- Mg3Sb0.995Bi0.995Te0.01 (P-3m1): shear modulus (measured) 15.5 GPa
- Gd2SrAl2O7 (I4/mmm, polycrystal): shear modulus (measured) 108.9 GPa
- SiO2 (P3221): shear modulus (measured) 44.1 GPa
- MgCO3 (R-3c): shear modulus (measured) 68 GPa
- Fe0.94O (Fm-3m): shear modulus (measured) 46.8 GPa
- AlHO2 (Pnma, by Brillouin spectroscopy, on a single crystal): shear modulus (measured) 117.2 GPa
- UO2 (Fm-3m, 298 K): shear modulus (measured) 87.5 GPa
- YS (Fm-3m, from the elastic constants, on a single crystal): shear modulus (measured) 48.9 GPa
- VSi2 (P6422): shear modulus (measured) 147.9 GPa
- SmPO4 (P21/c, polycrystal): shear modulus (measured) 62 GPa
- HfC (Fm-3m): shear modulus (measured) 195 GPa
- Sm2SrAl2O7 (I4/mmm, polycrystal): shear modulus (measured) 109.1 GPa
- Cr3C2 (Pnma, polycrystal): shear modulus (measured) 182 GPa
- ScAl3 (Pm-3m): shear modulus (measured) 68 GPa
- Al2FeO4 (Fd-3m): shear modulus (measured) 84.5 GPa
- CaMgC2O6 (R-3, 295 K): shear modulus (measured) 45.7 GPa
- CaTiO3 (Pnma, polycrystal): shear modulus (measured) 105.5 GPa
- U (Cmcm, 300 K): shear modulus (measured) 84.4 GPa
- W (Im-3m, polycrystal): shear modulus (measured) 162.4 GPa
- Eu2O3 (C2/m, polycrystal): shear modulus (measured) 58.4 GPa
- Gd2Zr2O7 (Fd-3m, powder): shear modulus (measured) 80 GPa
- Ca2TiSiO6 (Fm-3m): shear modulus (measured) 109 GPa
- TiB2 (P6/mmm, 300 K): shear modulus (measured) 262.6 GPa
- NaCl (Fm-3m, 295 K): shear modulus (measured) 14.7 GPa